EuGa₂Te₄ is a semiconductor with a band gap of approximately 1.1 eV. EuIr₄In₂Ge₄ and Eu(MgBi)₂ have band gaps of 0.26 and 0.3 eV, respectively. EuErCuS₃ exhibits a band gap of 1.93 eV.